Another example is Sr₂ZnGe₂O₇, with a band gap of 4.31 eV.

For Y₅Ge₃, the band gap is zero.

Zinc germanium dinitride (ZnGeN₂) is a wide-gap material whose band gap is around 3.3 eV.

The conduction band of GeBi₄Te₇ lies about 0.21 eV above its valence band.

What is the band gap of CsLaGeS₄? It is 3.6 eV.

How wide is the band gap in MnCu₂GeSe₄? It's 1.48 eV.

Cu0.59Ga0.575Ge0.42S2 has a 2.41 eV band gap.

The conduction band of PGO (Pb₅Ge₃O₁₁) lies around 3.2 eV above its valence band.

With a band gap of approximately 3.5 eV, Sr₂MnGe₂O₇ is a wide-gap material.

The band gap of Cr₃Ge is 0 eV, as it is metallic.